Table 4. Band gap of some solids
Material	E_g (eV)
Cu2HgSnS4	0.9
CuAl0.5Ga0.5O2	2.84
CuCr2S4	0
CuTaO3	2.23